Measured properties

compound & method & magnetic order \\
\hline
UCo2 (Fd-3m) & experiment & none \\
ClMnS2Sb (Pnma, at 1.5 K, by neutron diffraction) & experiment & antiferromagnetic \\
ScFeGe (P-62m, hexagonal Fe2P-type, 4 K) & experiment & antiferromagnetic \\
Ca4IrO6 (R-3c, rhombohedral) & experiment & antiferromagnetic \\
MnBr2 (P-3m1, with ferromagnetic stripes within the layers, by neutron diffraction, at low temperature) & experiment & antiferromagnetic \\
LiFeSi2O6 (P21/c, monoclinic clinopyroxene) & experiment & antiferromagnetic \\
NaIrO3 (Cmcm, from 2 to 300 K, by magnetic susceptibility, on a polycrystal) & experiment & none \\
Ba2FeSbS5 (Pnma, doubling the two longer axes, at 2 K, by neutron diffraction, on a powder) & experiment & antiferromagnetic \\